lanthanum sulfofluoride
Band gap: 2.8 eV

La5Rh4
Band gap: 0 eV

LaGdCuO4
Band gap: 1.8 eV

lanthana
Band gap: 6.0 eV

lanthanum platinum borocarbide (LaPt2B2C)
Band gap: 0 eV

LAO
Band gap: 5.6 eV

La3In
Band gap: 0 eV

lanthanum tungsten nitride (LaWN3)
Band gap: 1.2 eV

lanthanum niobate (LaNbO4)
Band gap: 4.35 eV

LaIr5
Band gap: 0 eV